Laboratory data

## PbS (Fm-3m, transverse, 4 K)
Measured results
hole mass: 0.075 m_e

## P (Cmce, orthorhombic black phosphorus, along a, 5 K)
Measured results
hole mass: -0.54 m_e